Bandgap
- Cu1.97Zn0.98Ge0.09Si0.93Se4: 2.04 eV
- Li0.8Zn0.2Ge1.8Ga0.2N3: 3.54 eV
- ZnS0.5Te0.5: 2.36 eV
- CZGeSe: 1.63 eV
- Cd0.908Zn0.092Te: 1.56 eV
- Cu2ZnSnS0.92Se3.08: 1.19 eV
- zinc disulfide: 2.7 eV
- Sr2Ni0.4Zn0.6TeO6: 3.86 eV
- CeZn: 0 eV
- zinc germanium diarsenide (ZnGeAs₂): 1.15 eV